Table 3. Band gap of some solids
Material	E_g (eV)
PtBiSe	0
AgPbBiSe3	0.48
Al2Ag2Bi2S3Cl8	2.2
BIT	3.1
Ti4MnBi2	0
Cs3Sb1.48Bi0.52Cl9	2.83
Bi4Cl3IO4	2.24
Mg3Sb1.4Bi0.6	0.27
AgBi(PSe3)2	1.4
thallium bismuth disulfide	0.4